HfAl1.8Zn1.2 (Pm-3m, 300 K) by measurement -> formation enthalpy -194 kJ/mol
TaB2 (P6/mmm, 298 K) by measurement -> formation enthalpy -188.7 kJ/mol
NbC (Fm-3m) by measurement -> formation enthalpy -141 kJ/mol
Na2CrO4 (Cmcm, 298.15 K) by measurement -> formation enthalpy -1333 kJ/mol
Ca14Si19 (R-3c, powder, 298 K) by measurement -> formation enthalpy -1465 kJ/mol
MgNi2 (P63/mmc, by calorimetry) by measurement -> formation enthalpy -55.3 kJ/mol
CdAs2 (I4122) by measurement -> formation enthalpy -23.4 kJ/mol
Na2MoO4 (Fd-3m, powder, 298.15 K) by measurement -> formation enthalpy -1466 kJ/mol
EuCl3 (P63/m, powder) by measurement -> formation enthalpy -936.7 kJ/mol
CrPbO4 (P21/c, 298 K) by measurement -> formation enthalpy -926.8 kJ/mol
RbN3 (I4/mcm) by measurement -> formation enthalpy -0.2929 kJ/mol
Mg2Ge (Fm-3m) by measurement -> formation enthalpy -103 kJ/mol
CoCO3 (R-3c, powder, 298 K) by measurement -> formation enthalpy -722.7 kJ/mol
CrSb (P63/mmc, give or take 0.028, at 298 K, by direct synthesis calorimetry) by measurement -> formation enthalpy -6 kJ/mol
ZrAl2 (P63/mmc, 298.15 K) by measurement -> formation enthalpy -147 kJ/mol
Y5Ge3 (P63/mcm, give or take 0.052, at 298 K) by measurement -> formation enthalpy -719 kJ/mol
PbBr2 (Pnma) by measurement -> formation enthalpy -279 kJ/mol
AlH3 (Pnnm, powder) by measurement -> formation enthalpy -7.1 kJ/mol
Mg2SiO4 (Fd-3m, 298.15 K) by measurement -> formation enthalpy -2130 kJ/mol
NaCl (Fm-3m, 298 K) by measurement -> formation enthalpy -411.2 kJ/mol
Mg2SiO4 (Imma, powder, 298 K) by measurement -> formation enthalpy -2147 kJ/mol
ReO2 (Pbcn, at 298 K, by a solid-electrolyte electrochemical cell) by measurement -> formation enthalpy -445.2 kJ/mol
VN (Fm-3m, 298 K) by measurement -> formation enthalpy -217.9 kJ/mol
SiPt (Pnma, 298.15 K) by measurement -> formation enthalpy -120 kJ/mol
Ag8SnSe6 (Pmn21, from the EMF of concentration cells) by measurement -> formation enthalpy -320 kJ/mol
Hf2Al3Zn3 (Pm-3m, 300 K) by measurement -> formation enthalpy -360.8 kJ/mol
HoClO (P4/nmm, powder, 298 K) by measurement -> formation enthalpy -995.4 kJ/mol
SrF2 (Fm-3m, 298 K) by measurement -> formation enthalpy -1217 kJ/mol
Cu1.6Ni1.4Sn (Fm-3m, 298 K) by measurement -> formation enthalpy -64.8 kJ/mol
LaSn3 (Pm-3m, give or take 0.021, by direct calorimetry) by measurement -> formation enthalpy -243 kJ/mol
SrSi2 (I41/amd, 298 K) by measurement -> formation enthalpy -120.9 kJ/mol
V3Si (Pm-3n, give or take 0.018, at 298.15 K, by fluorine combustion calorimetry) by measurement -> formation enthalpy -163 kJ/mol